{"formula": "Li2B4O7 (I41cd, along c, on a single crystal)", "source": "measured", "piezoelectric coefficient d33 [pC/N]": 20}